Ga0.877In0.123As0.112Sb0.888 has a 0.58 eV band gap.

CsEuAsS₃ (E_g = 2.0 eV) is a semiconductor.

As0.19P0.81 is a narrow-gap material with a band gap of 0.2 eV.

LaCo₂AsN has no band gap: it is a metal.